Bi3Ni
Band gap: 0 eV

TmNiSb
Band gap: 0.26 eV